For HfS0.8Se1.2, E_g = 1.54 eV. The energy gap of BaZrS₃ is around 1.81 eV. IrS₂ and Y₄GaSbS₉ have energy gaps of 0.9 and 2.06 eV, respectively.